The band gap is 2.32 eV for Cu₂EuGeS₄, 0 eV for LaNi₂Ge₂, 5.68 eV for MgGeO₃, 0 eV for Sm(FeGe)₂, 0 eV for Y₅Ge₃, 0 eV for CeRhGe₃, 1.8 eV for CdGeP₂, 1.71 eV for KEuGeS₄, 2.11 eV for Cu0.735Ga0.71Ge0.285S2 and 0 eV for Ho(FeGe)₂.